Values from experiment

formula, source, unit cell
"C3H6O2 (P2/c, 208 K)", measured, 8.41 Å³ per atom
"EuCd2P2 (P-3m1, trigonal CaAl2Si2-type, 298 K)", measured, "a = 4.325 Å, c = 7.177 Å"
Na2IrO3 (C2/m), measured, "a = 5.43 Å, b = 9.4 Å, c = 5.61 Å"
"CaPH5O6 (Cc, 40 K)", measured, 9.34 Å³ per atom
Ni2SbTe2 (P63/mmc), measured, "a = 3.903 Å, c = 15.634 Å"
Y0.6La0.4 (P63/mmc), measured, "a = 3.706 Å, c = 5.866 Å"
"C12H13F3N2O5 (P1, 293 K)", measured, 9.79 Å³ per atom
La0.9Bi0.1FeO3 (Pnma), measured, "a = 5.565 Å, b = 7.854 Å, c = 5.55 Å"
TbCo9Si4 (I4/mcm), measured, "a = 7.783 Å, c = 11.488 Å, 12.43 Å³ per atom"
"Co3Sn0.8In1.2S2 (R-3m, 298 K)", measured, "a = 5.312 Å, c = 13.526 Å"
Y2B5Pd14 (I41/amd), measured, "a = 8.484 Å, c = 16.49 Å, 14.13 Å³ per atom"
"Zr6NiSb2 (P-62m, polycrystal)", measured, "a = 7.733 Å, c = 3.68 Å"
"Ba8Cu5.06Si7.46Ge32.76Sn0.60 (Pm-3n, type-I clathrate)", measured, a = 10.646 Å
Ge0.2Sn0.8Te (Fm-3m), measured, a = 6.261 Å
"RbLi2Ga2B3O9 (P2/c, 296 K)", measured, 11.69 Å³ per atom
Te3As2 (C2/m), measured, 28.25 Å³ per atom